Experimental results

InNi3N (Pm-3m): Miscibility limit of Zn on the In site: lowest In fraction x at which Zn1-xInxNNi3 forms a uniform antiperovskite solid solution (Zn replacing 70% of the In); samples with x of 0.2 or less separate into ZnNNi3 and Zn0.7In0.3NNi3 by measurement -> value 0.3 In fraction x of the In/Zn site